{"formula": "LiNbO3 (R3c): Slope dTc/dx of the ferroelectric Curie temperature of LiNb1-xTaxO3 with Ta fraction x, from a linear fit over x = 0 to 1 (negative: Ta lowers Tc)", "source": "experimental", "value [K per unit x]": -546}